| Crystal | E_g (eV) |
|---|---|
| Ba2As1.25Bi0.75Se5 | 1.37 |
| OsAs2 | 0.9 |